FeSb2Te
Band gap: 0.27 eV

Sb4Cl2O5
Band gap: 3.4 eV